How wide is the bandgap in Bi₂YO₄Cl? It's 2.5 eV. The bandgap of Cs2SnCl5.11Br0.89 is about 4.42 eV. CsPb2Cl0.93Br4.07 is known to have a bandgap of 3.88 eV. For CuAlBr₃Cl, the bandgap is around 4.39 eV.